Ruthenium disulphide (RuS₂) ($E_g$ = 1.3 eV) is a semiconductor.

What is the band gap of SmMo₆S₈? It has none, as it is a metal.

What is the band gap of Cu₂HgGeS₄? It is around 1.6 eV.

$E_g$(SmSF) = 2.53 eV.